[experimental] Pb0.75Sn0.25Se (Fm-3m, 2.4e+18 carriers per cm³, Hall, 300 K): electron mobility = 1100 cm²/(V s)
[experimental] CdO (Fm-3m, film, 100 nm, 2.3e+20 carriers per cm³, Hall, 295 K): electron mobility = 45.2 cm²/(V s)
[experimental] InGa2N3 (P63mc, 300 nm, 1.7e+19 carriers per cm³, in the basal plane, Hall, 295 K): electron mobility = 30 cm²/(V s)
[experimental] Pb0.723Sn0.277Se (Fm-3m, 2.7e+18 carriers per cm³, Hall, 300 K): electron mobility = 1100 cm²/(V s)
[experimental] In0.91Ga0.09As (F-43m, Hall, 300 K): electron mobility = 12000 cm²/(V s)
[experimental] SnSe2 (P-3m1, 4e+18 carriers per cm³, in the basal plane, Hall, 295 K): electron mobility = 40 cm²/(V s)
[experimental] AlSb (F-43m, Hall, 295 K): electron mobility = 200 cm²/(V s)
[experimental] Cd3P2 (P42/nmc, 300 K): electron mobility = 3000 cm²/(V s)
[experimental] CdGeAs2 (I-42d, 295 K): electron mobility = 2500 cm²/(V s)
[experimental] Cr0.015Pb0.985Te0.75Se0.25 (Fm-3m, 3.9e+18 carriers per cm³, Hall, 295 K): electron mobility = 1120 cm²/(V s)